Band gap
- PbTe: 0.31 eV
- KPb2C2O6F: 3.9 eV
- PbTe0.65Se0.35: 0.3 eV
- PbTb2Te4: 0.49 eV
- Pb3Yb: 0 eV
- YPd2Pb: 0 eV
- Ca2Pb: 0.46 eV
- Pb5Ge3O11: 3.2 eV
- Na6Pb3(PS4)4: 2.7 eV
- Pb2TiOF(SeO3)2Cl: 3.34 eV